Laboratory data

## ScRu6P4 (P-6m2)
Experimental results
unit cell: a = 6.9 Å, c = 3.62 Å

## Zr1.8Nb0.2Al0.6Sn0.4C (P63/mmc)
Experimental results
unit cell: a = 3.32 Å, c = 14.52 Å